Gadolinium orthoferrite (GdFeO₃) has a 2.21 eV gap.

With a gap of around 2.77 eV, Sr₂CoGe₂S₆O is a semiconductor.

Sr₂ZnSn₂OS₆ and diterbium trioxide (Tb₂O₃) have gaps of 3.52 and 3.8 eV, respectively.

Ti0.997V0.003O2 has a gap of around 3.16 eV.

For hafnium oxide (HfO₂), the gap is about 5.8 eV.

Niobium(IV) oxide (NbO₂) is a semiconductor with a gap of approximately 0.88 eV.

The gap in Cu₂OSeO₃ amounts to around 2.5 eV.

How wide is the gap in Pu₂TeO₂? It's 0.65 eV.

Consider La₂CrO₆, which has a gap of 2.39 eV.